Laboratory data

## Nb (Im-3m): Initial slope dTm/dP of the melting temperature at zero pressure (positive: melting point rises with pressure), obtained from isobaric expansion measurements
Lab-measured results
value: 36 K/GPa

## La(FeP3)4 (Im-3): Slope of the resistive superconducting transition temperature of LaFe4P12 with hydrostatic (not uniaxial) pressure, from 0 to 2 GPa; positive means Tc rises under compression
Lab-measured results
value: 0.71 K/GPa

## Hf (P63/mmc): Pressure slope dTc/dP of the superconducting transition temperature of hcp (alpha) Hf, below the alpha-omega transition seen at 31-36 GPa (positive = Tc rises with pressure). This is the superconducting ordering temperature, not the normal-state resistivity
Lab-measured results
value: 0.05 K/GPa

## MnTe (P63/mmc, powder): Hydrostatic pressure slope dTN/dP of the antiferromagnetic Neel temperature of MnTe between 0 and 1 GPa: +25 +/- 0.6 K/GPa (positive means TN rises, from about 315 K to 340 K)
Lab-measured results
value: 25 K/GPa

## KNO3 (R3m): Slope dTc/dp of the ferroelectric ordering (Curie) temperature of KNO3, between ferroelectric phase III and paraelectric phase I, under hydrostatic pressure; positive means Tc (398 K at ambient pressure) rises with pressure
Lab-measured results
value: 220 K/GPa

## ZnAu (Pm-3m): Slope dT_M/dp of the martensitic transition temperature of equiatomic AuZn (cubic B2 to rhombohedral on cooling, T_M = 64 K at ambient pressure) with applied pressure, in the linear low-pressure regime of data taken up to nearly 3 GPa; negative means pressure lowers T_M and stabilises the B2 phase (uncertainty 0.2 K/GPa)
Lab-measured results
value: -11.7 K/GPa

## CuBr2 (C2/m): Average rise of the spiral antiferromagnetic (multiferroic) ordering temperature per GPa of hydrostatic pressure, from 73.5 K at ambient pressure to 162 K at 4.5 GPa (positive means it rises on compression)
Lab-measured results
value: 19.7 K/GPa

## MnS2 (Pa-3): Initial slope of the antiferromagnetic Néel temperature of MnS2 with applied pressure, dTN/dP (all-round compression, not uniaxial stress; positive means TN rises on compression)
Lab-measured results
value: 4.83 K/GPa

## Os (P63/mmc): Initial slope dTm/dP of the melting temperature of hcp osmium with pressure, from diamond-anvil melting measurements reaching 35 GPa (positive: the melting point rises under compression)
Lab-measured results
value: 58 K/GPa

## NbB2 (P6/mmm, powder): Slope of the superconducting transition temperature of Nb-deficient niobium diboride (B/Nb = 2.32) with quasi-hydrostatic pressure, dTc/dP, from the resistive midpoint; negative means Tc falls on compression
Lab-measured results
value: -0.054 K/GPa

## Te2Pd (P-3m1): Pressure slope dTc/dP of the superconducting transition temperature of PdTe2 between 1 GPa (1.8 K) and 5.5 GPa (0.82 K); negative means Tc falls under compression
Lab-measured results
value: -0.22 K/GPa

## Ba2Bi3 (Immm, polycrystal): Slope of the superconducting transition temperature with applied pressure, dTc/dP, linear up to 1.5 GPa (compression by pressure, not biaxial strain); negative means that Tc falls under compression from its ambient value of 4.4 K
Lab-measured results
value: -0.56 K/GPa